Lanthanum monoselenide (LaSe) is metallic, so its bandgap is 0 eV. Consider LaZnPO, which has a bandgap of 1.5 eV. What is the bandgap of La3Tl? It has none, as it is a metal. It takes 2.57 eV to lift an electron across the bandgap of CuLa3GeS7. For lanthanum copper oxytelluride (LaCuOTe), the bandgap is around 2.31 eV. Ba2LaBiO6 is a semiconductor with a bandgap of approximately 1.6 eV.